The gap of SnCu5 is 0 eV, as it is metallic. K2Ag2SnSe4's gap is about 1.8 eV. TlSn2I5 is a semiconductor. Its gap is 2.14 eV. For Ge0.946Sn0.054, Eg = 0.61 eV.